cerium dioxide
Band gap: 3.2 eV

Ba2CoO2Ag2Se2
Band gap: 1.49 eV

magnesium metatitanate
Band gap: 3.7 eV

bismuth titanium niobate (Bi3TiNbO9)
Band gap: 3.1 eV

NH4Zn2BO3Cl2
Band gap: 6.53 eV

BaZr0.9999Bi0.0001O3
Band gap: 4.9 eV